Band gap
- K₃Li₂Nb₅O₁₅: 3.2 eV
- calcium niobium oxynitride (CaNbO₂N): 2.0 eV
- OsNb₃: 0 eV
- LiNb0.55Ta0.45O3: 3.97 eV